The gap is 2.67 eV for Cs3Bi2Br6.75Cl2.25, 4.37 eV for Cs4PbCl6, 2.55 eV for PbBiO2Cl, 2.71 eV for CsSnCl2.7Br0.3, 2.5 eV for CsTl0.84Cl3, 2.63 eV for Hg3Te2Cl2, 2.98 eV for Cs4MnSb2Cl12, 3.88 eV for CsPb2Cl0.93Br4.07, 3.88 eV for Li6PS5Cl and 8.3 eV for caesium chloride (CsCl).